composition, source, value [GPa]
"Xe (Fm-3m, 295 K): Pressure at which fcc xenon begins to transform to hcp on compression at room temperature (first distinct hcp diffraction peaks; the two phases coexist above it)", measured, 4.9